Measured properties

Mo0.963Re0.037 (Im-3m) | lab-measured | unit cell a = 3.146 Å